E_g(silver aluminum disulfide) = 3.13 eV.

The valence and conduction bands of Ag0.5Ga0.5Ge0.5Se2 are separated by 1.86 eV.